Laboratory data

C (Fd-3m, diamond, light holes) was studied experimentally, and its hole mass equals 0.263 m_e. TiCoSb (F-43m, half-Heusler C1b, light holes) was studied experimentally, and its hole mass equals 0.59 m_e. As measured, PbSe (Fm-3m, transverse, 4.2 K) is found to have a hole mass of 0.031 m_e. As measured, As (Cmce, orthorhombic black-phosphorus type, along a, 90 K) is found to have a hole mass of 0.61 m_e. As measured, PbSe (Fm-3m, transverse) is found to have a hole mass of 0.034 m_e. Mg3Sb2 (P-3m1, along c, 20 K) was studied experimentally, and its hole mass equals 0.16 m_e. As measured, GeS (Pnma, orthorhombic layered, along b, 77 K) is found to have a hole mass of 1.59 m_e. Cu2CoSnS4 (I-42m, polycrystal, 1.7e+18 carriers per cm³, 298 K) was studied experimentally, and its hole mass equals 0.47 m_e. SnSe (Pnma, orthorhombic Pnma layered, along b, 20 K) was studied experimentally, and its hole mass equals 0.38 m_e. CaCuP (P63/mmc, film) was studied experimentally, and its hole mass equals 0.44 m_e. As measured, Ge (Fd-3m, heavy holes) is found to have a hole mass of 0.284 m_e. Te (P3121, in the basal plane) was studied experimentally, and its hole mass equals 0.115 m_e. TlGaTe2 (I4/mcm) was studied experimentally, and its hole mass equals 0.73 m_e. As measured, PbS (Fm-3m, transverse, 4 K) is found to have a hole mass of 0.075 m_e. As measured, InP (P63mc, nanostructure, along c) is found to have a hole mass of 0.81 m_e. As measured, GaN (P63mc, film) is found to have a hole mass of 1.4 m_e. As measured, HfSe3 (P21/m, along a) is found to have a hole mass of 1.17 m_e. CsPbBr3 (Pnma) was studied experimentally, and its hole mass equals 0.26 m_e. As measured, TePb (Fm-3m, longitudinal) is found to have a hole mass of 0.31 m_e. MoS2 (P63/mmc, monolayer) was studied experimentally, and its hole mass equals 0.43 m_e. As measured, P (Cmce, black phosphorus, along b) is found to have a hole mass of 0.28 m_e.